Reported measurements

- CuMoO4 (P-1): unit cell (experimental) 11.13 Å³ per atom
- CaCuAsHO5 (P212121, 293 K): unit cell (experimental) a = 5.815 Å, b = 7.382 Å, c = 9.214 Å, 10.99 Å³ per atom
- Cr2AlC (P63/mmc, powder): unit cell (experimental) c = 12.821 Å
- CeAg1.034Mg0.966 (P-62m): unit cell (experimental) a = 7.825 Å, c = 4.328 Å